| composition | unit cell, measured |
|---|---|
| Zn4B6O13 (I-43m, 300 K) | a = 7.48 Å, 9.1 Å³ per atom |
| C16H26FeSe2Si2 (P-1, 200 K) | 10.8 Å³ per atom |
| Tm2Ni0.93Si2.93 (P6/mmm, 295 K) | a = 3.94 Å, c = 3.95 Å |
| K1.06NbTe2 (P-6m2) | a = 3.67 Å |
| TiPbO3 (P4mm, 295 K) | a = 3.9 Å, c = 4.16 Å |
| BaCu2Se2 (Pnma, powder, 295 K) | a = 9.57 Å, b = 4.2 Å, c = 10.76 Å |
| Cs2Ni3S4 (Fmmm) | c = 14.55 Å |
| Rb0.5Cs1.5PdC2 (P-3m1, 295 K) | a = 5.57 Å |
| BaTi0.98W0.02O3 (P4mm) | a = 4 Å, c = 4.02 Å |
| CuPC2O9 (Pbca) | a = 8.64 Å, b = 9.9 Å, c = 19.07 Å, 15.7 Å³ per atom |
| EuAl4 (I4/mmm) | a = 4.4 Å, c = 11.16 Å |
| ScC8O5 (P21/c, 100 K) | 15.0 Å³ per atom |
| Cs3Sb (Fm-3m, powder) | a = 9.18 Å |
| Pb3I2O2 (Pnma) | a = 17.86 Å, b = 5.95 Å, c = 7.49 Å, 28.4 Å³ per atom |
| MnSnF6 (R-3) | a = 5.41 Å, c = 14.14 Å |
| CeO2 (Fm-3m, powder, cubic fluorite) | a = 5.41 Å |
| WO2 (P21/c, polycrystal) | a = 5.58 Å, b = 4.9 Å, c = 5.66 Å |
| Ba3SiI2 (Fddd) | a = 10.06 Å, b = 14.06 Å, c = 29.53 Å |
| C3H5NBr (P21/c, 100 K) | 11.6 Å³ per atom |
| Ce2AlRu2 (Cmce, polycrystal) | a = 5.89 Å, b = 9.96 Å, c = 6.96 Å |
| BaO2 (I4/mmm) | a = 3.8 Å, c = 6.78 Å, 16.3 Å³ per atom |
| Mg2Al2Se5 (P-3m1) | a = 3.88 Å |
| BiSbTeSe2 (R3m) | a = 4.16 Å, c = 29.41 Å |
| SrMnO3 (P63/mmc, powder, 4H hexagonal perovskite) | a = 5.45 Å, c = 9.09 Å |